Measured properties

compound, source, unit cell
KCSN (Pbcm), experimental, "a = 6.66 Å, b = 6.635 Å, c = 7.58 Å, 20.93 Å³ per atom"
"SmGdO3 (C2/m, powder, monoclinic B-type, 300 K)", experimental, "a = 14.138 Å, b = 3.601 Å, c = 8.812 Å"
"C10H6Cl2N2O4 (P-1, 150 K)", experimental, "a = 4.782 Å, b = 5.826 Å, c = 10.702 Å"
Ti4.992Si2.416Al0.592 (P63/mcm), experimental, "a = 7.505 Å, c = 5.177 Å"
MnTe2O5 (P42/nbc), experimental, "a = 8.82 Å, c = 13.04 Å, 15.85 Å³ per atom"
"CdH12C4S2N2 (P21/c, 193 K)", experimental, 9.85 Å³ per atom
"Tl2BiP2S7 (C2/c, 175 K)", experimental, 25.30 Å³ per atom
Pt0.99Pd0.08Se2 (P-3m1), experimental, "a = 3.73 Å, c = 5.024 Å"
"C2H2O2N (P21/c, 296 K)", experimental, 10.99 Å³ per atom
"Fe0.97Co0.03Si2 (Cmce, 295 K)", experimental, "a = 9.886 Å, b = 7.8 Å, c = 7.834 Å"
Ti1.034Fe0.877Mn0.09H2.0 (Cmmm), experimental, b = 7.056 Å
"C6H20Cl2N2O10 (C2/c, 150 K)", experimental, "a = 16.86 Å, b = 7.266 Å, c = 14.453 Å"
"CaFe2As2 (I4/mmm, tetragonal ThCr2Si2-type, 300 K)", experimental, "a = 3.88 Å, c = 11.74 Å"
MnO (P63mc), experimental, "a = 3.372 Å, c = 5.386 Å, 13.26 Å³ per atom"
"SrYbSi4N7 (P63mc, powder, hexagonal nitridosilicate)", experimental, "a = 5.989 Å, c = 9.751 Å"
RbLi2I3O9 (P21/c), experimental, 16.27 Å³ per atom
ScFe2Si2 (Pbcm), experimental, "a = 7.5 Å, b = 7.138 Å, c = 5.022 Å, 13.44 Å³ per atom"
TiAl (Pmma), experimental, "b = 2.8 Å, c = 4.9 Å"
"C8H15ClN2O4 (P21/c, 293 K)", experimental, b = 11.933 Å
"SrTiO3 (Pm-3m, cubic perovskite)", experimental, a = 3.905 Å
"C3H3ON (P21/c, 298 K)", experimental, 9.77 Å³ per atom
"MgH18C2S2N2O12 (P-1, 293 K)", experimental, 8.56 Å³ per atom
Li2TeO3 (C2/m), experimental, 27.53 Å³ per atom
"ScAl3N4 (P63mc, 28 nm)", experimental, c = 4.98 Å
"Cl (Cmce, 100 K)", experimental, "a = 6.223 Å, b = 4.456 Å, c = 8.178 Å, 28.35 Å³ per atom"
"C5H4N3O2 (P-1, 100 K)", experimental, 10.57 Å³ per atom
CuAgO2 (P21/c), experimental, 11.88 Å³ per atom
KSnS2 (R-3m), experimental, "a = 3.67 Å, c = 25.61 Å, 24.89 Å³ per atom"
"Yb2S3 (R-3c, powder, 293 K)", experimental, "a = 6.75 Å, c = 18.201 Å"
"Ba6Nb3HO14 (Pmn21, 298 K)", experimental, "a = 6.033 Å, b = 12.406 Å, c = 10.431 Å, 16.26 Å³ per atom"
CaSn2Pd (Cmcm), experimental, "a = 4.427 Å, b = 11.138 Å, c = 7.456 Å"
SiO2 (C2/c), experimental, 12.71 Å³ per atom